{"formula": "CeIr2B2 (Fddd)", "source": "measured", "unit cell": "a = 6.02 Å, b = 9.38 Å, c = 10.64 Å"}
{"formula": "NdB4 (P4/mbm, powder, 295 K)", "source": "measured", "unit cell": "a = 7.22 Å, c = 4.1 Å"}
{"formula": "Li2In2SiS6 (Cc, 296 K)", "source": "measured", "unit cell": "21.9 Å³ per atom"}
{"formula": "Tb4Se3N2 (C2/m)", "source": "measured", "unit cell": "23.0 Å³ per atom"}
{"formula": "CeI2O6F2 (Pna21, 100 K)", "source": "measured", "unit cell": "a = 8.05 Å, b = 6.85 Å, c = 11.73 Å, 14.7 Å³ per atom"}
{"formula": "K3HoSi2O7 (P63/mcm)", "source": "measured", "unit cell": "a = 9.84 Å, c = 14.32 Å, 15.4 Å³ per atom"}
{"formula": "Li2SiO3 (Cmc21)", "source": "measured", "unit cell": "b = 5.43 Å"}
{"formula": "Cu3PS0.71Se3.29 (Pmn21)", "source": "measured", "unit cell": "a = 7.62 Å, b = 6.59 Å, c = 6.31 Å"}
{"formula": "Fe4N (Pm-3m, powder)", "source": "measured", "unit cell": "a = 3.8 Å"}
{"formula": "KCl (Fm-3m, 298 K)", "source": "measured", "unit cell": "a = 6.29 Å"}
{"formula": "MgTe6O13 (R-3, 295 K)", "source": "measured", "unit cell": "a = 10.17 Å, c = 18.97 Å, 14.2 Å³ per atom"}
{"formula": "Co3W (P63/mmc)", "source": "measured", "unit cell": "a = 5.12 Å, c = 4.12 Å"}